$E_g$(CrAg(PS3)2) = 1.32 eV. PbGa2S4 is a semiconductor with a bandgap of 2.38 eV. CuFeS2 exhibits a bandgap of around 0.53 eV. LaS3Y is a semiconductor with a bandgap of 2.0 eV. What is the bandgap of Cu3GdS3? It is about 1.62 eV. The accepted value for the bandgap of Hg3Bi2S2Cl8 is about 3.26 eV. TaPbS2 has no bandgap: it is a metal. $E_g$(Cu2S (chalcocite)) = 1.2 eV. It takes approximately 2.24 eV to lift an electron across the bandgap of SrScCuS3. BaHf0.057Zr0.943S3 possesses a bandgap of 1.87 eV.